Cs2LiVO4 is a wide-gap material with a bandgap of 3.7 eV.

LiGa0.55In0.45Te2 is a semiconductor with a bandgap of 1.84 eV.

The valence and conduction bands of Li2PbGeS4 are separated by 2.41 eV.

Li6PS5I has a 3.91 eV bandgap.

For LiBa2InS4, Eg = 3.05 eV.

Lithium indium telluride is characterized by a bandgap of 1.5 eV.